Some typical values of the band gap are 2.91 eV for C₂₀H₆F₁₂N₂S₂, 0 eV for LuC₂, 2.58 eV for C₁₆H₂₂Br₆F₂N₂Sn, 2.5 eV for NiC₂(SN)₂, 0 eV for VC0.5 and 0 eV for Ti₃SiC₂.